| composition | elastic constant C11 [GPa], experimental |
|---|---|
| InAs (F-43m, 293 K) | 83.4 |
| Ag0.96Au0.04 (Fm-3m) | 124.1 |
| NaBr (Fm-3m, 300 K) | 39.7 |
| GdAl2 (Fd-3m, 4 K) | 169.3 |
| PbF2 (Fm-3m) | 96.08 |
| Pb3MgNb2O9 (Pm-3m) | 149 |
| LiNbO3 (R3c, trigonal ferroelectric, point group 3m, 298 K) | 192 |
| Cr3Si (Pm-3n) | 415.5 |
| Si (Fd-3m, diamond) | 166 |
| Mg2SiO4 (Pnma) | 199.8 |
| Sn (Fd-3m) | 69 |
| LaAlO3 (R-3c) | 337 |